La4Ge3S6O6 has a 3.67 eV energy gap.

The accepted value for the energy gap of ScCuCa0.05O2 is around 3.93 eV.

The conduction band of V2O5 lies about 2.24 eV above its valence band.

Ag2O has an energy gap of 1.2 eV.

K2Fe4O7 and ZnO have energy gaps of 1.44 and 3.35 eV, respectively.

Ba3Zn6(TeO6)(Si2O7)2 has an energy gap of about 4.4 eV.

What is the energy gap of La5Ti2CuS5O7? It is 1.9 eV.

Consider MgNb2O6, which has an energy gap of around 4.2 eV.

With an energy gap of about 3.14 eV, NaNO2 is a wide-gap material.